Researchers measured Ta2PdS6 (C2/m) and found that its unit cell is 19.25 Å³ per atom.
When TbBRh3 (Pm-3m) is measured, the unit cell is a = 4.175 Å, 14.55 Å³ per atom.
When RbNa3Mo2H18O17 (P63/m) is measured, the unit cell is a = 9.648 Å, c = 12.157 Å, 11.95 Å³ per atom.
When Rb2SnCl6 (Fm-3m, powder) is measured, the unit cell is a = 10.14 Å.
Researchers measured Mn3GaC (Pm-3m, polycrystal) and found that its unit cell is a = 3.891 Å.
Researchers measured HoCrO4 (I41/amd) and found that its unit cell is a = 7.12 Å, c = 6.255 Å, 13.21 Å³ per atom.
When BaSm2ZnO5 (Pnma) is measured, the unit cell is a = 12.588 Å, b = 5.812 Å, c = 7.205 Å, 14.64 Å³ per atom.
Researchers measured C8H12NiS4 (P-1, 293 K) and found that its unit cell is 11.49 Å³ per atom.
When Ca2SiIr2 (C2/c) is measured, the unit cell is 20.21 Å³ per atom.
When MgPdSb (F-43m, polycrystal) is measured, the unit cell is a = 6.284 Å.
Researchers measured SiNi2O4 (Pnma, 298 K) and found that its unit cell is a = 10.118 Å, b = 5.913 Å, c = 4.726 Å, 10.10 Å³ per atom.
When Co3BPO7 (Cm) is measured, the unit cell is 11.00 Å³ per atom.
Researchers measured C18H4F10N2O (P1, 293 K) and found that its unit cell is 12.02 Å³ per atom.
Researchers measured CoFe2O4 (Fd-3m, powder) and found that its unit cell is a = 8.386 Å.
Researchers measured MgH8Cl2O12 (C2/m, 348 K) and found that its unit cell is 10.97 Å³ per atom.
When EuPo (Fm-3m) is measured, the unit cell is a = 6.72 Å, 37.93 Å³ per atom.
When C7H7CuNO6 (C2/c, 298 K) is measured, the unit cell is 9.90 Å³ per atom.
Researchers measured CaAl4Ir2 (P4/ncc, 295 K) and found that its unit cell is c = 7.787 Å.
When MnSi (P213) is measured, the unit cell is a = 4.558 Å, 11.84 Å³ per atom.
Researchers measured UGa3 (Pm-3m, AuCu3-type cubic) and found that its unit cell is a = 4.26 Å.
Researchers measured RbCr3O8 (C2/m, powder) and found that its unit cell is a = 8.616 Å, b = 5.458 Å, c = 7.961 Å.
Researchers measured BaHoFe2O5 (Pmmm) and found that its unit cell is a = 3.929 Å, b = 3.933 Å, c = 7.578 Å, 13.01 Å³ per atom.
When Eu3Cu8Sn4 (P63mc, 293 K) is measured, the unit cell is a = 9.251 Å, c = 7.801 Å, 19.27 Å³ per atom.
Researchers measured KRh4Sb10Sn2 (Im-3, filled skutterudite, 300 K) and found that its unit cell is a = 9.282 Å.
When NdCrO3 (Pnma) is measured, the unit cell is a = 5.481 Å, b = 7.685 Å, c = 5.382 Å, 11.33 Å³ per atom.
When TbB3O6 (C2/c, 293 K) is measured, the unit cell is 9.72 Å³ per atom.
Researchers measured Cr1.84Mn0.16GaC (P63/mmc) and found that its unit cell is a = 2.893 Å, c = 12.61 Å.
Researchers measured GaN (F-43m) and found that its unit cell is a = 4.49 Å.
When Bi2Pd(SeO3)4 (P21/c, 293 K) is measured, the unit cell is a = 10.721 Å, b = 7.165 Å, c = 8.112 Å.
Researchers measured V2PC (P63/mmc, powder) and found that its unit cell is a = 3.078 Å, c = 10.924 Å.
Researchers measured AgSn9Te10 (Fm-3m, 295 K) and found that its unit cell is a = 6.255 Å.
When Ba2SmMoO6 (I4/mmm) is measured, the unit cell is a = 5.989 Å, c = 8.5 Å, 15.25 Å³ per atom.